What is the forbidden gap of KHgSbSe3? It is approximately 1.85 eV.

E_g(HgI2 (tetragonal)) = 2.13 eV.

E_g(Cd0.277Hg0.723Te) = 0.2 eV.

Tl2HgGeSe4 is a semiconductor. Its forbidden gap is 1.28 eV.

What is the forbidden gap of InHg? It has none, as it is a metal.

The forbidden gap of CsHgGdSe3 is approximately 2.54 eV.

BaHgGeSe4 (E_g = 2.49 eV) is a semiconductor.

Hg2Ta2O7 has a wider forbidden gap (1.8 eV) than Cu2HgSnS4 (0.9 eV).

Hg3AsSe4Br is a semiconductor whose forbidden gap is approximately 2.1 eV.